K₂Ce(PO₄)₂ has a wider band gap (2.46 eV) than Bi1.5Sb0.5YO4Cl (2.1 eV). Consider V₂Zn₃O₈, which has a band gap of 2.96 eV. BiFeWO₆ is a semiconductor with a band gap of around 2.35 eV.